Forbidden gap
- As0.19P0.81: 0.2 eV
- Tl3AsS4: 1.8 eV
- chromium arsenide (CrAs): 0 eV
- As4U3: 0 eV
- aluminium arsenide: 2.16 eV
- RbFe2As2: 0 eV
- As0.7P0.3: 0.28 eV
- germanium diarsenide: 1.06 eV
- AsOsZr: 0 eV
- cadmium diarsenide: 1.0 eV